Table 5. Energy gap of some solids
Material	Eg (eV)
SrCu₂As₂	0
Th₃As₄	0.43
GaP0.8As0.2	2.2
Pb₁₉As₂₆S₅₈	1.59
Hg₃AsS₄Br	2.43
SrRu₂As₂	0
Ca₂CdAs₂	1.0
As₃W₂	0
Tl₂Sn(AsS₃)₂	1.68
B₁₂As₂	3.47